| Compound | Gap (eV) |
|---|---|
| SrSn4 | 0 |
| Ag2SnTe3 | 0.08 |